Laboratory data

## Zr (P6/mmm, omega (hexagonal) to beta (bcc)): omega to beta (bcc) transition
Experimental results
value: 30 GPa

## TaN (P-6m2, powder): Pressure up to which TaN keeps the WC-type structure under compression with no phase transition seen (a lower bound on any transition pressure: the highest pressure reached)
Experimental results
value: 41 GPa

## FeB4 (Pnnm): Approximate highest pressure reached on room-temperature compression, up to which the orthorhombic Pnnm structure persists with no phase transition (a lower bound on any transition pressure, not a transition); the a axis is the most compressible and the b axis the stiffest
Experimental results
value: 40 GPa

## Fe7N3 (P6322, powder, hexagonal epsilon phase, 300 K): completion of high-spin to low-spin transition, quasi-hydrostatic
Experimental results
value: 30 GPa

## TiOBr (Pmmn, powder, orthorhombic layered oxyhalide, ambient-pressure phase, 300 K): Pmmn to unresolved high-pressure structure
Experimental results
value: 14 GPa

## LaCo5 (P6/mmm, hexagonal CaCu5-type): electronic topological transition, sign change of normal Hall coefficient from negative to positive
Experimental results
value: 9.3 GPa

## SiO2 (P42/mnm): Zero-pressure axial modulus of the a axis of stishovite, -a^3 dP/d(a^3) (one third of the inverse linear compressibility), from a third-order Birch-Murnaghan fit to a^3 up to about 60 GPa with a refined pressure derivative of 5.48
Experimental results
value: 250.9 GPa

## CeO2 (Fm-3m, powder): Hydrostatic pressure at which cubic fluorite CeO2 begins to transform, on compression, to the orthorhombic high-pressure phase (first-order transition; micrometre powder in helium; uncertainty 1 GPa)
Experimental results
value: 26 GPa

## BaNi2As2 (I4/mmm, powder, ThCr2Si2-type tetragonal to collapsed tetragonal): critical pressure where charge order and triclinic order cut off and the tetragonal structure collapses
Experimental results
value: 9 GPa

## LaSe (Fm-3m, powder): Zero-pressure bulk modulus, B0 = -V dP/dV, of rock-salt LaSe from the decrease of its volume under applied pressure; uncertainty 2 GPa
Experimental results
value: 74 GPa

## C15H7Cl2N4O2 (P21/c, 295 K): Approximate hydrostatic pressure of the room-temperature structural transition on compression, at which the short and long contacts in the DDQ radical-anion stacks become equal and above which they are interchanged
Experimental results
value: 2.5 GPa

## Li2IrO3 (Fddd, powder, hyperhoneycomb beta polymorph, orthorhombic): incommensurate magnetic order to partially frozen spin liquid, first order
Experimental results
value: 1.4 GPa